EuPd2As2 (I4/mmm, in the basal plane, from the magnetic susceptibility, on a single crystal) | measured | effective paramagnetic moment 7.8 μB
DyAgGe (P-62m, from the magnetic susceptibility, on a single crystal) | measured | effective paramagnetic moment 10 μB
GdPtMg (P-62m) | measured | effective paramagnetic moment 8.3 μB
GdBiPt (F-43m, fitted from 50 to 300 K, from the magnetic susceptibility) | measured | effective paramagnetic moment 8 μB
Pr2Rh3Ge5 (Ibam, fitted above 7 K, from a modified Curie–Weiss fit, on a polycrystal) | measured | effective paramagnetic moment 3.5 μB
Nd3BWO9 (P63, along c, fitted from 200 to 300 K, from a Curie–Weiss fit, on a single crystal) | measured | effective paramagnetic moment 3.8 μB
YbNi2Ge2 (I4/mmm, along c, from a Curie–Weiss fit, on a single crystal) | measured | effective paramagnetic moment 4.6 μB
PrCuSb2 (P4/nmm, in the basal plane, fitted from 100 to 300 K, from the magnetic susceptibility, on a single crystal) | measured | effective paramagnetic moment 3.4 μB
Ce2Ge5Rh3 (Ibam, fitted above 100 K, from a Curie–Weiss fit, on a polycrystal) | measured | effective paramagnetic moment 2.6 μB
EuAgAs (P63/mmc, along c, from a Curie–Weiss fit, on a single crystal) | measured | effective paramagnetic moment 7.7 μB
USbTe (P4/nmm, along c, from a Curie–Weiss fit, on a single crystal) | measured | effective paramagnetic moment 3.2 μB
Ce2RhSi3 (P-62c, fitted above 100 K, by a Curie–Weiss fit to susceptibility, on a polycrystal) | measured | effective paramagnetic moment 2.5 μB